Values from experiment

- Gd3Ga5O12 (Ia-3d): elastic constant C11 (measured) 285.7 GPa
- TiC0.91 (Fm-3m, 300 K): elastic constant C11 (measured) 515 GPa
- Mo3Sb5.5Te1.5 (Im-3m, cubic, 300 K): elastic constant C11 (measured) 191 GPa
- Mg (P63/mmc): elastic constant C11 (measured) 59.7 GPa
- MnO (Fm-3m): elastic constant C11 (measured) 223 GPa
- CuAu (Fm-3m): elastic constant C11 (measured) 188.3 GPa
- GaN (P63mc, wurtzite, 303 K): elastic constant C11 (measured) 359.4 GPa
- Hf0.818Y0.182O1.909 (Fm-3m): elastic constant C11 (measured) 382 GPa
- MgAl2O4 (Fd-3m, 295 K): elastic constant C11 (measured) 283 GPa
- CaWO4 (I41/a, 4.2 K): elastic constant C11 (measured) 150.6 GPa
- BN (P63/mmc, hexagonal layered): elastic constant C11 (measured) 788 GPa
- ZrN (Fm-3m, 295 K): elastic constant C11 (measured) 471 GPa
- Fe2SiO4 (Pnma): elastic constant C11 (measured) 171.6 GPa
- Sc (P63/mmc, 295 K): elastic constant C11 (measured) 99.3 GPa
- InPS4 (I-4): elastic constant C11 (measured) 43.68 GPa
- Mn3Al2(SiO4)3 (Ia-3d, 295 K): elastic constant C11 (measured) 310 GPa
- GeO2 (P3221): elastic constant C11 (measured) 68.1 GPa
- Nb0.69Mo0.31 (Im-3m, 298 K): elastic constant C11 (measured) 295.7 GPa
- Pt (Fm-3m, 0 K): elastic constant C11 (measured) 358 GPa
- Al4GaAs5 (F-43m): elastic constant C11 (measured) 118.9 GPa
- Ni2MnGa (Fm-3m): elastic constant C11 (measured) 136 GPa
- MnCO3 (R-3c): elastic constant C11 (measured) 224 GPa
- Bi12SiO20 (I23, 295 K): elastic constant C11 (measured) 128 GPa
- Ti (P63/mmc, 300 K): elastic constant C11 (measured) 162.4 GPa